LuFeO3
Forbidden gap: 2.06 eV

Hf3Fe(CuS4)2
Forbidden gap: 0.22 eV